| Compound | Energy gap (eV) |
|---|---|
| Rb2SnBr5.5I0.5 | 2.29 |
| Tl2Sn(AsS3)2 | 1.68 |
| tritin tetroxide (Sn3O4) | 2.9 |
| Ti(SnO2)2 | 1.5 |
| MgSrSnSe4 | 1.8 |
| Pb0.97Sn0.03Se | 0.24 |
| TiSnO3 | 1.82 |
| CdSnSCl2 | 2.87 |
| SnSe0.8Te0.2 | 0.6 |
| stannic sulfide (SnS2) | 2.2 |